The band gap of Ag2PbSiS4 is around 1.87 eV. The band gap of silver difluoride is 2.2 eV. Disilver dimolybdate (Ag2Mo2O7) has a band gap of 2.63 eV. Take the band gap of Ag2CdGeS4 to be about 2.32 eV.